Table 9. Bandgap of some solids
Material	E_g (eV)
Al0.44In0.56P	2.33
SrCo2Al9	0
Al23O27N5	6.2
CuAlBr3Cl	4.39